Table 5. Band gap of some solids
Material	$E_g$ (eV)
Cu1.96Zn0.99Ge0.28Si0.74Se4	1.86
CaFeSeO (Pnma)	1.83
ZnLa₂Se₄	1.86
Tl₂SnSe₃	1.3